Laboratory data

Measurements on Al2CuO4 (Fd-3m) yield a unit cell of a = 8.075 Å, 9.40 Å³ per atom.
By experiment, one obtains for C7H8N2O3S (P-1, 298 K) a unit cell of 9.94 Å³ per atom.
Measurements on CoH5SeClO5 (Pnma, 293 K) yield a unit cell of a = 9.338 Å, b = 17.345 Å, c = 7.32 Å, 11.40 Å³ per atom.
By experiment, one obtains for H2S (P42) a unit cell of a = 13.47 Å, c = 4.101 Å, 15.50 Å³ per atom.
Measurements on Au0.975Ge0.025 (Fm-3m) yield a unit cell of a = 4.081 Å.
By experiment, one obtains for H3C5N3 (P212121, 295 K) a unit cell of a = 3.971 Å, b = 8.128 Å, c = 16.071 Å, 11.79 Å³ per atom.
Measurements on DyNiAl (P-62m, 300 K) yield a unit cell of a = 6.998 Å, c = 3.847 Å.
Measurements on LuV2Al20 (Fd-3m, powder, CeCr2Al20-type cubic, 300 K) yield a unit cell of a = 14.508 Å.
By experiment, one obtains for NiH12Cl2O6 (C2/m) a unit cell of 9.55 Å³ per atom.
By experiment, one obtains for PdPtF6 (R-3) a unit cell of a = 5.038 Å, c = 14.316 Å.
By experiment, one obtains for ZrH7CN4F5 (Pnma, 200 K) a unit cell of a = 6.64 Å, b = 6.898 Å, c = 15.987 Å, 10.17 Å³ per atom.
By experiment, one obtains for ThSe2 (Pnma) a unit cell of a = 7.61 Å, b = 4.42 Å, c = 9.064 Å, 25.41 Å³ per atom.